LiLaMgWO6 is a wide-gap material whose energy gap is 3.7 eV.

Li2Co(WO4)2 is a semiconductor whose energy gap is about 2.96 eV.

It takes 1.95 eV to lift an electron across the energy gap of Li2TeS3.

For Cs2LiVO4, E_g = 3.7 eV.

Li4SnS4 is a wide-gap material with an energy gap of 3.54 eV.

Li2W2O7 (E_g = 4.03 eV) is a wide-gap material.

Going from LiCu3TiTe4 to Li2SnTeO6, the energy gap rises from 1.34 eV to 4.0 eV.

How wide is the energy gap in Li2B4O7? It's 10.1 eV.

LiInO2 is characterized by an energy gap of 4.0 eV.